composition, source, unit cell
AgMo3P3O16 (P-1), lab-measured, 13.05 Å³ per atom
La0.8Sr0.2TiO3 (Pnma), lab-measured, a = 5.568 Å
"AgPH6C6N4F6 (P-1, 298 K)", lab-measured, 11.32 Å³ per atom
LiFe5O8 (P4332), lab-measured, "a = 8.319 Å, 10.28 Å³ per atom"
TeI (P-1), lab-measured, 38.50 Å³ per atom
"RbSm2CuS4 (Cmcm, 153 K)", lab-measured, "a = 4.039 Å, b = 13.815 Å, c = 13.86 Å"
HoCr6Ge6 (P6/mmm), lab-measured, "a = 5.149 Å, c = 8.262 Å"
"Cu3SbS4 (I-42m, powder)", lab-measured, "a = 5.387 Å, c = 10.748 Å"
"C22H14N2O2S (C2/c, 293 K)", lab-measured, 10.67 Å³ per atom
"La3Mn2Sb3O14 (R-3m, powder, 295 K)", lab-measured, "a = 7.539 Å, c = 17.789 Å"
Eu2W3O12 (C2/c), lab-measured, 13.89 Å³ per atom
"C9H7N2O (P-1, 293 K)", lab-measured, 9.62 Å³ per atom
"Na2Zr(CuS2)2 (C2/m, 113 K)", lab-measured, "a = 13.657 Å, b = 3.72 Å, c = 7.025 Å"
"C6H8N4S (C2/c, 293 K)", lab-measured, 9.95 Å³ per atom
"C2H5O4N7 (P21/c, 153 K)", lab-measured, 9.37 Å³ per atom
"Sr4Br6O (P63mc, 173 K)", lab-measured, a = 9.822 Å
"SrZn2Si2 (I4/mmm, powder)", lab-measured, "a = 4.326 Å, c = 10.351 Å"
"CeHSO5 (P21/c, 293 K)", lab-measured, 11.77 Å³ per atom
Fe18CoNi (Im-3m), lab-measured, a = 2.87 Å
TlCu2S2 (I4/mmm), lab-measured, "a = 3.777 Å, c = 13.379 Å, 19.09 Å³ per atom"
PrP (Fm-3m), lab-measured, "a = 5.86 Å, 25.15 Å³ per atom"
Ho3GaO6 (Cmc21), lab-measured, "a = 8.845 Å, b = 11.093 Å, c = 5.403 Å, 13.25 Å³ per atom"
"LuPt3 (Pm-3m, powder)", lab-measured, a = 4.027 Å
LaCrO3 (R-3c), lab-measured, "a = 5.53 Å, c = 13.354 Å, 11.79 Å³ per atom"